Experimental results

formula & method & electron mobility [cm²/(V s)] \\
\hline
Bi2O2Se (I4/mmm, nanostructure, 3e+17 carriers per cm³, in the basal plane, Hall, 300 K) & experiment & 440 \\
In0.33Ga0.67N (P63mc, 300 nm, 1.7e+19 carriers per cm³, along c, 295 K) & experiment & 65 \\
Ga2O3 (R-3c, 2.2e+16 carriers per cm³, Hall, 295 K) & experiment & 203 \\
GaSe (P-6m2, along c, 295 K) & experiment & 60 \\
Zn(InS2)2 (R3m, Hall, 295 K) & experiment & 20 \\
GaAs0.73P0.27 (F-43m, 295 K) & experiment & 4900 \\
In1.06Ga0.94As2 (F-43m, 295 K) & experiment & 10000 \\
Sr2Ti0.95Nb0.05O4 (I4/mmm, 98% dense, 2.5e+20 carriers per cm³, Hall, 295 K) & experiment & 0.8 \\
MoSe2 (P63/mmc, in the basal plane, Hall, 295 K) & experiment & 175 \\
Si (Fd-3m, drift, 295 K) & experiment & 1350 \\
PbSe (Fm-3m, Hall, 295 K) & experiment & 1000 \\
CuInSe2 (I-42d, 1e+16 carriers per cm³, Hall, 300 K) & experiment & 900 \\
Sr3Ti1.9Nb0.1O7 (I4/mmm, 98% dense, 2.9e+20 carriers per cm³, Hall, 295 K) & experiment & 1.4 \\
CaZn2N2 (P-3m1, film, 640 nm, 6e+13 carriers per cm³, Hall, 295 K) & experiment & 4.3 \\
Hf3Co(CuS4)2 (Fd-3m, 6.8e+16 carriers per cm³, Hall, 298 K) & experiment & 8 \\
Ir0.996Pt0.004Sb3 (Im-3, 1.3e+18 carriers per cm³, Hall, 295 K) & experiment & 72 \\
In4Se2.95 (Pnnm, 1.7e+17 carriers per cm³, Hall, 320 K) & experiment & 242.7 \\
Ge (Fd-3m, 295 K) & experiment & 3900 \\
CuIn5S8 (Fd-3m, 2e+16 carriers per cm³, Hall, 300 K) & experiment & 240 \\
SnO2 (Pbcn, film, 61 nm, Hall, 295 K) & experiment & 11.6 \\
CdIn2S4 (Fd-3m, film, 9e+16 carriers per cm³, Hall, 293 K) & experiment & 219 \\
MoS2 (P63/mmc, in the basal plane, Hall, 295 K) & experiment & 260 \\
Ba0.995La0.005SnO3 (Pm-3m, Hall, 300 K) & experiment & 300 \\
In0.83Ga0.17As (F-43m, 1e+16 carriers per cm³, Hall, 300 K) & experiment & 13300 \\